{"formula": "NiO (Fm-3m): Zn-O nearest-neighbour bond length around Zn substituting for Ni in rock-salt NiO at ambient conditions (uncertainty 0.01 A); the bond is relaxed and stays nearly unchanged as the Zn content and lattice parameter rise", "source": "measured", "value [A]": 2.11}
{"formula": "La2Mn3Cu9P7 (P-6, 173 K): Cu-As bond length at the pnictogen site with 3 Cu and 6 Mn neighbours when all P is replaced by As (end member La2Mn3Cu9As7, not a dilute dopant), at 173 K; longer than the 2.3453 A Cu-P bond at that site in La2Mn3Cu9P7", "source": "measured", "value [A]": 2.4456}
{"formula": "V (Im-3m): Lattice constant of bcc vanadium saturated with Hf at 1500 C and quenched, expanded from 3.026 A for pure V (Hf content not analysed; the authors estimate about 4 at.% from this expansion)", "source": "measured", "value [A]": 3.046}
{"formula": "Fe (Im-3m, polycrystal, 295 K): Average distance from a substitutional Cr atom to its first-shell neighbours in bcc Fe containing 12.7 at.% Cr, by Cr K-edge EXAFS at room temperature", "source": "measured", "value [A]": 2.46}
{"formula": "AlHO2 (Pmn21, 295 K): Lattice constant along the octahedral chains (c in P21nm, a in standard Pmn21) at 3.16 GPa, down from 2.8278 A at ambient pressure", "source": "measured", "value [A]": 2.8197}
{"formula": "GaSb (F-43m, film): lattice constant extrapolated linearly to full replacement of Sb by Bi (zinc-blende GaBi), from films with up to 9.6% of Sb replaced", "source": "measured", "value [A]": 6.272}
{"formula": "As2Se3 (P21/c): Long in-layer lattice repeat (a of the P21/n cell, beta near 90 degrees) with S on 24% of the Se sites, As2.04Se2.25S0.71; shorter than the 12.0774 A of pure As2Se3", "source": "measured", "value [A]": 11.934}
{"formula": "ZnS (F-43m, film): Nearest-neighbour Se-Zn bond length around Se on the S site in zinc-blende ZnS0.73Se0.27 (uncertainty 0.01 A; 2.45 A in pure ZnSe in the same study)", "source": "measured", "value [A]": 2.43}
{"formula": "PdSe2 (Pbca, powder, 295 K): In-plane lattice constant b at a hydrostatic pressure of 2.3 GPa, down from 5.8682 A at ambient pressure", "source": "measured", "value [A]": 5.8439}
{"formula": "SrFe2Se2O (Pmmn, powder, 10 K): Fe-S bond length along the spin ladder at 10 K with all Se replaced by S (SrFe2S2O); the same Fe-Se bond in SrFe2Se2O is 2.536 A", "source": "measured", "value [A]": 2.4}
{"formula": "MgCl2 (R-3m): In-plane lattice constant a of MgCl2 when it takes the 1T (CdI2-type, P-3m1) structure in place of R-3m, at ambient pressure", "source": "measured", "value [A]": 3.641}
{"formula": "Fe (Im-3m, powder, 298 K): Cubic lattice constant of bcc Fe in its ferromagnetic state (parallel spins) at 25 °C; no departure from cubic symmetry was detected", "source": "measured", "value [A]": 2.8665}
{"formula": "B13C2 (R-3m, 293 K): Length of the equatorial-equatorial B-B bond within a B12 icosahedron under quasi-hydrostatic compression of 20 GPa, shortened from 1.7590 Å at ambient pressure", "source": "measured", "value [A]": 1.7177}
{"formula": "BaTiO3 (Pm-3m, film, 48 nm): Out-of-plane cell length of the BaTiO3 layers in a (001) (BaTiO3)6/(SrTiO3)6 superlattice coherent with SrTiO3, taken from X-ray peaks with the SrTiO3 layers assumed to keep their bulk spacing; slowest growth (0.07 A/pulse, likely fewest defects), 3.7% above c of bulk tetragonal BaTiO3", "source": "measured", "value [A]": 4.188}
{"formula": "BiI3 (R-3, film, 1 layer): Height of one I-Bi-I layer (distance between its two iodine planes) in a BiI3 monosheet lying on Bi2Se3(0001); larger than the 3.61 A of bulk BiI3", "source": "measured", "value [A]": 3.89}
{"formula": "CoPdO2 (R-3m, 300 K): Co-O bond length under 9.9 GPa of hydrostatic pressure at room temperature, down from 1.900 A at ambient pressure", "source": "measured", "value [A]": 1.876}